Measured properties

Experiment gives K2SO4 (Pnma, for ³³S, by solid-state NMR, for S) a quadrupole coupling of 0.96 MHz.

Experiments find that TiB2 (P6/mmm, for ¹¹B, at room temperature, by nuclear magnetic resonance, on a powder, for B) has a quadrupole coupling of 0.33 MHz.